Some typical values of the band gap are 2.35 eV for BiFeWO6, 2.8 eV for Y3Fe5O12, 1.65 eV for Ba3FeS4Cl, 0 eV for FeGe2, 0 eV for Tm2Fe3Si5 and 2.06 eV for NdFeO3.